What is the band gap of Ca12Al14O33? It is 7.0 eV.

The valence and conduction bands of Ca2CuO3 are separated by about 1.7 eV.

CaLiAu is a metal, with no band gap.

The band gap in CaMgZnN2 amounts to 2.45 eV.

The conduction band of Ca2SnO4 lies 5.05 eV above its valence band.

CaPtAs has a band gap of 0 eV. It is a metal.